Laboratory data

## Ba2FeMoO6 (Fm-3m, polycrystal, 8 K): Saturation moment per formula unit at 8 K, which stays the same within 1% under hydrostatic pressure from ambient to 0.8 GPa
Experimental results
value: 3.7 muB per formula unit

## Mn3WO6 (R3, polycrystal): Magnetisation per formula unit at 14 T and low temperature of Mn2FeWO6 (one Mn in three replaced by Fe), in the field-induced ferrimagnetic state; not saturated, and the zero-field state is antiferromagnetic
Experimental results
value: 3 muB per formula unit

## Al(FeB)2 (Cmmm, 2 K): Saturation moment of ferromagnetic AlFe2B2 at 2 K, per formula unit (two Fe atoms); the easy axis is [100]
Experimental results
value: 2.4 muB per formula unit

## Sr2FeMoO6 (I4/m, film, 10 K): Plateau of the saturation moment per formula unit at 10 K in (001) Sr2FeMoO6 films from about 100 to 800 nm thick on SrTiO3 or LSAT; below about 100 nm (down to 35-40 nm) the moment falls as the film gets thinner
Experimental results
value: 2.3 muB per formula unit